Al2CdO4 (Fd-3m, powder): Degree of cation inversion of the spinel Cd0.5Cu0.5Al2O4 (half of the Cd of CdAl2O4 replaced by Cu), prepared at 1223 K; Cd stays wholly on tetrahedral sites while Cu is partly displaced to octahedral sites, and inversion is higher than the 35% of CuAl2O4 | lab-measured | value 43 % inversion